Reported measurements

In the laboratory, U2InPt2 (P42/mnm, in the basal plane, 295 K) shows a resistivity of 220 μΩ cm.
According to lab measurements, UPt3 (P63/mmc, along c, 295 K) has a resistivity of 132 μΩ cm.
In the laboratory, K8Na3Tl13 (R-3m, 293 K) shows a resistivity of 69 μΩ cm.